It takes around 0.17 eV to lift an electron across the bandgap of Sb1.97Cr0.03Te3.

$E_g$(Sb0.4Bi0.6SeI) = 1.34 eV.

CuSbS2 is a semiconductor whose bandgap is about 1.5 eV.

The accepted value for the bandgap of Ga0.938In0.062As0.059Sb0.941 is 0.64 eV.

The bandgap in Sb2Se1.5Te1.5 amounts to approximately 0.09 eV.

For Ce3Pt3Sb4, $E_g$ = 0.08 eV.